Experiment gives In7.091Pb1.909 (I4/mmm, 78 K) a unit cell of c = 4.498 Å.

Experiment gives C18H16O4S2 (P21/c, 293 K) a unit cell of a = 12.164 Å, b = 8.759 Å, c = 7.875 Å.

Experiment gives GaH8C4Cl3O (P21/m, 173 K) a unit cell of 13.33 Å³ per atom.

Experiment gives Rb2TlAu3 (Pmma, 293 K) a unit cell of a = 5.66 Å, b = 6.741 Å, c = 9.044 Å, 28.76 Å³ per atom.

Experiments find that LiNbIn0.01O3 (R3c) has a unit cell of a = 5.153 Å, c = 13.868 Å.

Experiments find that KC2O2N5 (P-1, 100 K) has a unit cell of 12.72 Å³ per atom.

Experiments find that FeH2SO5 (C2/c, 113 K) has a unit cell of a = 7.04 Å, b = 7.576 Å, c = 7.745 Å.

Experiments find that HfNbTiVZr (Im-3m) has a unit cell of a = 3.377 Å.